Barium zirconate is known to have a forbidden gap of 5.3 eV.

Ba2Hf0.96Zr1.04S6 is a semiconductor whose forbidden gap is 1.92 eV.

The valence and conduction bands of Zr3N4 (I-43d) are separated by about 1.6 eV.

ZrGeTe4 has a 0.5 eV forbidden gap.

Barium zirconium sulfide (BaZrS3) is known to have a forbidden gap of approximately 1.81 eV.

Zirconium(IV) selenide exhibits a forbidden gap of 1.2 eV.